Band gap
- YRh4B4: 0 eV
- RhSe3: 0.7 eV
- La3Rh4Sn13: 0 eV
- RhTeCl: 0.7 eV
- LuRh2: 0 eV
- Nb3Rh: 0 eV
- Hf2Rh: 0 eV
- RhP2: 1.0 eV
- Ti2Rh: 0 eV
- URuAl: 0 eV